Laboratory data

Cs2HgF4 (I4/mmm) by measurement -> unit cell c = 14.518 Å